Experimental results

formula	unit cell (experimental)
BaIn4Ir (Pmma, 273 K)	a = 8.642 Å, b = 4.396 Å, c = 7.906 Å, 25.03 Å³ per atom
SrPbO3 (Pnma, powder, 298 K)	b = 8.326 Å
Nd2Te4MoO14 (P-1, 293 K)	15.83 Å³ per atom
KCeS2 (R-3m, alpha-NaFeO2 type delafossite, hexagonal setting, 100 K)	a = 4.223 Å, c = 21.806 Å
SmN (Fm-3m)	a = 5.028 Å, 15.89 Å³ per atom
MgH2 (P42/mnm)	a = 4.517 Å, c = 3.021 Å, 10.27 Å³ per atom
Ho2Ti2O7 (Fd-3m, cubic pyrochlore, 0.5 K)	a = 10.083 Å
ScTa(PbO3)2 (Fm-3m, powder)	a = 8.136 Å
NaMgF3 (Pnma, 150 K)	a = 5.482 Å, b = 7.644 Å, c = 5.338 Å, 11.18 Å³ per atom
LaNi2(P0.75Ge0.25)2 (I4/mmm, ThCr2Si2-type body-centred tetragonal, 300 K)	a = 4.055 Å, c = 9.729 Å
LiNb0.01Ta0.99O3 (R3c)	a = 5.152 Å, c = 13.777 Å
LiPH2O2 (C2/m, 293 K)	12.86 Å³ per atom